V2PO5
Bandgap: 0.48 eV

FeOCl
Bandgap: 1.9 eV

CoCr2O4
Bandgap: 2.5 eV

LuMnO3
Bandgap: 1.1 eV